formula & method & value [x in TaSe2-xTex] \\
\hline
TaTe2 (C2/m, powder): Limit of Se substitution for Te in monoclinic (distorted 1T) TaTe2: the lowest Te content x at which TaSe2-xTex powder sintered at 1000 °C keeps that structure as a single phase (x = 1.8 is 10% of the Te replaced by Se). With more Se a mixture of phases forms, until the trigonal 1T phase at x = 1.3 & experiment & 1.8 \\